Experimental results

CaMnO3 (Pnma, powder, orthorhombic perovskite, Pnma setting) | experimental | unit cell a = 5.283 Å, b = 7.467 Å, c = 5.267 Å
PdSb (P63/mmc) | experimental | unit cell c = 5.591 Å